[measured] Sm0.2Pr0.3Sr0.5MnO3 (Pnma, orthorhombic perovskite, Pnma setting, 300 K): unit cell = a = 5.43 Å, b = 7.647 Å, c = 5.473 Å
[measured] C4H4I2 (P-1, 90 K): unit cell = a = 4.408 Å, b = 5.849 Å, c = 12.965 Å
[measured] MnH9N2Cl3O2 (P21/c, 293 K): unit cell = 11.33 Å³ per atom
[measured] ErGa2 (P6/mmm): unit cell = a = 4.23 Å, c = 4 Å, 20.66 Å³ per atom
[measured] C5H9CuNO5 (P-1, 193 K): unit cell = 9.83 Å³ per atom
[measured] Mg2NiH4 (C2/m): unit cell = 9.81 Å³ per atom
[measured] URhIn5 (P4/mmm, tetragonal HoCoGa5-type, 292 K): unit cell = a = 4.62 Å
[measured] CdMoH8C4N2O4F4 (P3221, 153 K): unit cell = a = 7.433 Å, c = 16.376 Å, 10.88 Å³ per atom
[measured] Ba2Ni3F10 (C2/m): unit cell = 13.36 Å³ per atom
[measured] CeCoGe3 (I4mm, powder, tetragonal BaNiSn3 type, 300 K): unit cell = a = 4.32 Å, c = 9.835 Å
[measured] TiOsP (P-62m, powder): unit cell = a = 6.285 Å, c = 3.625 Å
[measured] MnPtSb (F-43m): unit cell = a = 6.2 Å
[measured] UTl2Ag2Se4 (C2/m, 100 K): unit cell = 25.67 Å³ per atom
[measured] C6H2N3Cl3 (P21, 80 K): unit cell = 14.43 Å³ per atom
[measured] KNbP2O8 (P21/c): unit cell = 14.96 Å³ per atom
[measured] C6H10IN2OS (P21/c, 293 K): unit cell = b = 10.319 Å
[measured] K4MoS3O14 (Pnma, 120 K): unit cell = a = 7.593 Å, b = 17.128 Å, c = 10.513 Å, 15.54 Å³ per atom
[measured] SrSi2 (P4132, 295 K): unit cell = a = 6.536 Å
[measured] MnCO3 (R-3c, 295 K): unit cell = a = 4.773 Å, c = 15.642 Å, 10.29 Å³ per atom
[measured] ZrTe5 (Cmcm, powder): unit cell = a = 3.96 Å, b = 14.5 Å, c = 13.78 Å
[measured] KNdS2 (R-3m, 301 K): unit cell = a = 4.163 Å, c = 21.9 Å, 27.39 Å³ per atom
[measured] Ca11Pb3C8 (P21/c, 296 K): unit cell = 22.05 Å³ per atom
[measured] ReH4NO4 (I41/a, 140 K): unit cell = a = 5.989 Å, c = 12.466 Å, 11.18 Å³ per atom
[measured] Sr0.9Na0.05La0.05TiO3 (Pm-3m): unit cell = a = 3.904 Å